Pd₄Se is a metal, with no gap.

TmSbPd's gap is around 0.09 eV.

The conduction band of Li₂PdO₃ lies 2.29 eV above its valence band.

What is the gap of BaPd₂As₂? It has none, as it is a metal.